Ba2ThCu2S5 has a wider band gap (1.86 eV) than Th3N4 (1.7 eV).